Values from experiment

Task: give the experimental result for SmN (Fm-3m, film, optical reflection and transmission).
Answer: smallest direct gap 1.3 eV

Task: give the experimental result for Ga2O3 (R-3c, film, alpha (corundum, rhombohedral), spectroscopic ellipsometry, in the basal plane).
Answer: smallest direct gap 5.62 eV

Q: What smallest direct gap has been measured for GaP0.963Bi0.037 (F-43m, zinc blende, spectroscopic ellipsometry, 300 K)?
A: 2.3 eV.

Task: give the experimental result for Ga2O3 (C2/m, beta (monoclinic), generalized spectroscopic ellipsometry).
Answer: smallest direct gap 5.04 eV

Task: give the experimental result for CuSbS2 (Pnma, film, chalcostibite, orthorhombic, FTIR transmission and reflection, 4.2 K).
Answer: smallest direct gap 1.69 eV

Task: give the experimental result for SrSi2 (P4132, polycrystal, interband onset in infrared optical conductivity).
Answer: smallest direct gap 0.04 eV

Task: give the experimental result for Ge0.92Sn0.08 (Fd-3m, 90 nm, photovoltage spectroscopy, 82 K).
Answer: smallest direct gap 0.56 eV

Q: What smallest direct gap has been measured for Cs2AgBiBr2.06I3.94 (Fm-3m, optical absorption)?
A: 2.16 eV.

Task: give the experimental result for SmS (Fm-3m, black (divalent) phase, reflectivity with Kramers-Kronig transformation, 295 K).
Answer: smallest direct gap 0.4 eV

Q: What smallest direct gap has been measured for Ge0.95Sn0.05 (Fd-3m, 88 nm, photovoltage spectroscopy, 82 K)?
A: 0.64 eV.

Task: give the experimental result for NdGaO3 (Pnma, generalized ellipsometry).
Answer: smallest direct gap 6.29 eV

Task: give the experimental result for GdN (Fm-3m, film, rocksalt, optical absorption, 6 K).
Answer: smallest direct gap 0.87 eV

Q: What smallest direct gap has been measured for In6Se7 (P21/m, microthermoreflectance, 20 K)?
A: 0.81 eV.

Task: give the experimental result for GeSe (Pnma, orthorhombic layered, photoreflectance, 300 K).
Answer: smallest direct gap 1.21 eV

Q: What smallest direct gap has been measured for Sb2Se3 (Pnma, film, orthorhombic, UV/Vis/NIR reflection spectroscopy)?
A: 1.16 eV.

Task: give the experimental result for SnSe (Pnma, orthorhombic (GeS-type, Pnma), photoreflectance, 20 K).
Answer: smallest direct gap 1.07 eV